Measured properties

| compound | value [erg/cm2], lab-measured |
|---|---|
| Zn (P63/mmc, (0001) face): Cleavage surface energy of the Zn (0001) basal plane from tensile fracture and the Griffith relation (energy cost per unit area of new surface) | 575 |